Gap
- Cd2GaAgS4: 2.28 eV
- Ho3GaS6: 3.03 eV